The band gap of BaNb2P2O11 is 3.55 eV. What is the band gap of BaCoSO? It is 1.3 eV.